formula, source, bulk modulus [GPa]
CN (Pnnm), lab-measured, 365